Rb₂TiCu₂S₄ (Eg = 2.19 eV) is a semiconductor. Ag0.5In0.5ZnS2 is a semiconductor. Its band gap is approximately 1.95 eV. How wide is the band gap in LaMg₆Ga₆S₁₆? It's about 3.0 eV. The band gap of InCuSeS is around 1.2 eV. LaS0.813Se0.187F possesses a band gap of 2.53 eV. For CuRh₂S₄, the band gap is zero. Cu₂BaGeS₄'s band gap is around 2.49 eV. What is the band gap of Cs₂ZnGe₃S₈? It is 3.32 eV. The band gap of PbS₃Ta is 0 eV, as it is metallic. The band gap of AgLaSiS₄ (P21/c) is around 3.33 eV.